Consider La3WO6Cl3, which has a band gap of approximately 3.84 eV.

With a band gap of 3.16 eV, Ti0.997V0.003O2 is a wide-gap material.

V2AsC is a metallic conductor, and has no band gap.

Cs2NaVCl6 is a semiconductor whose band gap is 2.64 eV.

V3As is a metal (Eg = 0 eV).

The band gap of V2GeN is 0 eV, as it is metallic.

Te2V2O9 exhibits a band gap of approximately 2.0 eV.

The valence and conduction bands of Tl3VS4 are separated by 1.8 eV.

The band gap of YVO4 is about 3.7 eV.

Lu0.5Nd0.5VO4 is a wide-gap material whose band gap is approximately 3.65 eV.